Zirconium dialuminide (ZrAl2) has no bandgap: it is a metal. The valence and conduction bands of Al0.66In1.34Se3 are separated by 2.2 eV. Take the bandgap of AlSnBO4 to be around 3.73 eV. Trititanium aluminide (Ti3Al) is metallic, so its bandgap is 0 eV.